The accepted value for the bandgap of LiMgBi is 0.4 eV. MgY₂S₄ has a bandgap of 2.38 eV. For BaFMgBi, the bandgap is approximately 0.9 eV. The accepted value for the bandgap of dimagnesium silicate is approximately 8.7 eV. For lutetium, the bandgap is zero. Lutetium dodecaboride has a bandgap of 0 eV. It is a metal. The accepted value for the bandgap of ZnLu₂S₄ is 3.7 eV. E_g(lutetium iodide (LuI₃)) = 4.2 eV. LuRh₅ is metallic, so its bandgap is 0 eV. What is the bandgap of lutetium sesquicarbide? It has none, as it is a metal.